Lithium magnesium nitride is known to have a band gap of around 3.3 eV.

The valence and conduction bands of magnesium dititanate (MgTi2O5) are separated by about 3.6 eV.

With a band gap of 0.3 eV, Eu(MgBi)2 is a narrow-gap material.

Li2MgSnSe4 has a 2.62 eV band gap.

HgMg3 is metallic, so its band gap is 0 eV.

Magnesium heptaboride (MgB7) is known to have a band gap of 1.9 eV.

It takes 4.2 eV to lift an electron across the band gap of magnesium metaniobate (MgNb2O6).

For Cd0.56Mg0.44Se, Eg = 2.7 eV.

Magnesium diboride is a metallic conductor, and has no band gap.

Li4MgGe2S7 is a wide-gap material with a band gap of 4.12 eV.